Values from experiment

## CdSnAs2 (I-42d)
Experimental results
band gap: 0.26 eV

## Zn(CoO2)2 (Fd-3m, film, x-ray photoemission and absorption with optical spectroscopy)
Experimental results
band gap: 1.3 eV